With a gap of about 4.05 eV, Mg(SbO₃)₂ is a wide-gap material. NaNbO₃ possesses a gap of around 3.4 eV.